Experimental results

C6N6O3 (P21, 293 K) was studied experimentally, and its unit cell equals a = 6.093 Å, b = 7.504 Å, c = 9.297 Å.

AlN2SeS2Cl5 (P21/c) was studied experimentally, and its unit cell equals 25.39 Å³ per atom.